Experiment gives CeCo4Al (P6/mmm, 295 K) a unit cell of a = 4.963 Å, c = 4.093 Å. Experiment gives Zr5AlSn2 (I4/mcm) a unit cell of a = 11.181 Å, c = 5.538 Å. Experiments find that CuTi1.5Fe0.5S4 (Fd-3m, 295 K) has a unit cell of a = 10.019 Å. Experiments find that C13H14BN3O (P1, 293 K) has a unit cell of 10.20 Å³ per atom. Experiment gives SmMn3V4O12 (Im-3, powder) a unit cell of a = 7.453 Å. Experiments find that YbCu5.36Ga6.64 (I4/mmm, 298 K) has a unit cell of a = 8.65 Å, c = 5.151 Å. Experiment gives Cr2WO6 (P42/mnm) a unit cell of a = 4.571 Å, c = 8.853 Å, 10.28 Å³ per atom. Experiments find that Ba0.95Bi0.05Ti0.8Fe0.2O3 (P4mm, tetragonal perovskite) has a unit cell of a = 4.005 Å, c = 4.019 Å. Experiments find that Nd2Ru2O7 (Fd-3m, powder, cubic pyrochlore, 300 K) has a unit cell of a = 10.354 Å. Experiments find that Ca(SiRh)2 (I4/mmm, powder, 293 K) has a unit cell of a = 4.069 Å, c = 9.984 Å. Experiments find that Ba0.795Eu0.207Ti1.03O2.92 (Pm-3m) has a unit cell of a = 3.986 Å. Experiment gives FeH12C2N2Cl4 (Pccn, 273 K) a unit cell of a = 7.204 Å, b = 7.204 Å, c = 19.126 Å, 11.82 Å³ per atom. Experiments find that C10H22Cl4Se2Sn (C2/c, 120 K) has a unit cell of 11.67 Å³ per atom. Experiment gives MnPtF6 (R-3) a unit cell of a = 5.09 Å, c = 14.23 Å, 13.30 Å³ per atom. Experiments find that HgAg4Ge2S7 (Cc) has a unit cell of a = 17.455 Å, b = 6.809 Å, c = 10.534 Å. Experiment gives BaGdCuSe3 (Cmcm, 153 K) a unit cell of a = 4.184 Å. Experiments find that Sr5B3ClO9 (C2221) has a unit cell of a = 10 Å, b = 14.202 Å, c = 7.421 Å, 14.64 Å³ per atom. Experiment gives GdNiAl3 (Pnma, polycrystal) a unit cell of a = 8.164 Å. Experiment gives Sc6ReO12 (R-3) a unit cell of a = 9.248 Å, c = 8.72 Å. Experiments find that C3H5NCl (C2/c, 100 K) has a unit cell of 10.42 Å³ per atom. Experiment gives YbMg2Sb2 (P-3m1) a unit cell of a = 4.65 Å, c = 7.54 Å, 28.24 Å³ per atom. Experiments find that PH7C3SN2O4 (P21/c, 120 K) has a unit cell of 11.09 Å³ per atom. Experiment gives TmNiBi (F-43m, polycrystal) a unit cell of a = 6.371 Å. Experiment gives MnZn (Pm-3m) a unit cell of a = 3.07 Å, 14.47 Å³ per atom.